$E_g$(TbV₂BiO₈) = 2.62 eV. Ta₂O₅ is a wide-gap material whose bandgap is approximately 4.0 eV.